CeNi
Band gap: 0 eV

AlNiU
Band gap: 0 eV

CeNi₂Ge₂
Band gap: 0 eV

NiS
Band gap: 0.15 eV

CaNi₃
Band gap: 0 eV

CuNi(CN)₄
Band gap: 2.7 eV